| Compound | Band-gap energy (eV) |
|---|---|
| Zn(IO3)2 | 3.9 |
| Zn5CdSe6 | 2.43 |